For AgIn0.95Sn0.05O2, the band gap is around 2.05 eV.

For SnSe0.67S0.3I0.03, the band gap is around 0.97 eV.

Take the band gap of scandium iodate (Sc(IO3)3) to be approximately 4.52 eV.

Rubidium hexaiodoplatinate (Rb2PtI6) is known to have a band gap of about 1.33 eV.